The gap is 0 eV for UAl2Si2, 0 eV for UCoSn, 0 eV for As4U3 and 0 eV for UPt2Si2.